Band-gap energy
- CoCr2O4: 2.5 eV
- FeCr2O4: 2.5 eV
- Cr2GaC: 0 eV
- Cr2N: 0 eV
- CsBa2GeS4Cl: 3.33 eV
- CsIO3: 4.2 eV
- Cs3Bi2I6Br3: 2.05 eV
- CsZnErSe3: 2.63 eV
- CsZnAgS2: 2.12 eV
- CsCdTbSe3: 2.67 eV